For VN, the band gap is zero. How wide is the band gap in Sn3N4? It's about 1.55 eV. With a band gap of around 4.32 eV, ZnCN2 is a wide-gap material. How wide is the band gap in CaMgZnN2? It's 2.45 eV. The conduction band of Sr2Si5N8 lies approximately 4.68 eV above its valence band. How wide is the band gap in LiZnN? It's approximately 1.98 eV. With a band gap of 1.5 eV, YN is a semiconductor. Hf3N4's band gap is approximately 1.8 eV. Ti3N4 has a 0.93 eV band gap. What is the band gap of Nb3Al2N? It has none, as it is a metal.